Energy gap
- Cu2ZnSiS4: 3.04 eV
- CeCoSi: 0 eV
- SrSi2O2N2: 5.88 eV
- CdSiAs2: 1.55 eV
- CeFe9Si4: 0 eV
- Y4S3(Si2O7): 3.6 eV